Take the band gap of Ge0.825Sn0.175 to be about 0.38 eV.

Consider MnCu₂GeSe₄, which has a band gap of about 1.48 eV.

It takes about 1.16 eV to lift an electron across the band gap of Ge₃₈Sb₈I₈.

YGe is a metal (Eg = 0 eV).

What is the band gap of SrNi₂Ge₂? It has none, as it is a metal.

The valence and conduction bands of Ag₂ZnGeS₄ are separated by 2.5 eV.